Reported measurements

## TiN (Fm-3m, powder): Mode Grüneisen parameter (-dln(frequency)/dln(volume)) of the transverse optical (TO) Raman band of rock-salt TiN, compressed in a diamond anvil cell up to about 60 GPa (volume compression, not uniaxial [001] stress). Positive means the band stiffens on compression. Uncertainty 0.04
Lab-measured results
value: 0.93 dimensionless